Table 5. Band gap of some solids
Material	$E_g$ (eV)
Cs2HgSn3Se8	1.96
Rb2Sn2S8	2.16
Tl2SnHgSe4	1.26
Sn4Ir	0
Pb0.8Sn0.2Te	0.2
Cs2Sn2S6	2.44
ZnSnP2 (chalcopyrite)	1.66
lanthanum stannate	4.5
MgSn(OH)6	4.09
Sr2ZnSn2OS6	3.52